The band gap is 3.5 eV for scandium tribromide (ScBr3), 1.87 eV for CsSnCl0.3Br2.7, 4.23 eV for lead(II) bromide, 2.45 eV for AgBr0.75I0.25, 3.77 eV for Cs2SnCl4.25Br1.75, 1.82 eV for potassium tetrabromopalladate(II), 4.1 eV for cesium cadmium tribromide (CsCdBr3), 2.0 eV for niobium pentabromide (NbBr5), 1.29 eV for Cs2SnI5.28Br0.72 and 3.28 eV for Zn2NBr.